For LiGa2Ir, the bandgap is zero. Iridium has no bandgap: it is a metal.